With a band gap of 3.17 eV, Sr2ScO3CuS is a wide-gap material. With a band gap of 2.2 eV, CuPS3 is a semiconductor.